The band gap of Sn1.03Te is 0.21 eV. Consider beryllium telluride (BeTe), which has a band gap of 2.8 eV. Rubidium hexachlorotellurate (Rb2TeCl6) is a semiconductor. Its band gap is 2.38 eV. Consider Cd0.908Zn0.092Te, which has a band gap of around 1.56 eV. What is the band gap of tetraindium tritelluride (In4Te3)? It is approximately 0.48 eV. Thallium indium telluride (TlInTe2) is a semiconductor with a band gap of 0.86 eV.